| Crystal | Forbidden gap (eV) |
|---|---|
| EuCuBi | 0 |
| Cu | 0 |